Another example is Pb3O4, with a band gap of around 2.14 eV.

The valence and conduction bands of MgTa2O6 are separated by 4.28 eV.

The band gap of Mn4Ta2O9 is 3.5 eV.

Bi2Ti2O7 is known to have a band gap of 3.0 eV.

Sr2Co(BO3)2 (Eg = 3.5 eV) is a wide-gap material.

Take the band gap of LiMgP0.83V0.17O4 to be approximately 3.9 eV.

Lu0.5Dy0.5VO4 has a band gap of 3.64 eV.

Take the band gap of BaTiO3 to be approximately 3.22 eV.

Li0.016Ni0.984O (Eg = 3.85 eV) is a wide-gap material.

Sr3Ti2O7 possesses a band gap of approximately 3.2 eV.